{"formula": "EuRh2Si2 (I4/mmm, powder, 300 K)", "source": "experimental", "unit cell": "a = 4.091 Å, c = 10.225 Å"}
{"formula": "NaH (Fm-3m, powder, 300 K)", "source": "experimental", "unit cell": "a = 4.881 Å"}